The band gap is 0.4 eV for palladium diselenide (PdSe₂), 1.4 eV for palladium phosphide sulfide (PdPS), 0.2 eV for palladium monoselenide (PdSe), 0 eV for PdSn, 0 eV for CuPd and 0 eV for CaPd₂P₂.